The bandgap of ScV0.2P0.8O4 is 4.18 eV.

The bandgap in P (black) amounts to 0.3 eV.